Measured properties

composition	value (experimental) [D atoms per formula unit]
Sr2TiO4 (I4/mmm, powder): Site taken by hydride substituting for oxygen in Sr2TiO4: refined amount of deuteride on the apical oxygen site, randomly mixed with oxide, in Sr2TiO3.91D0.14 (uncertainty 0.01); none was found on the equatorial site	0.14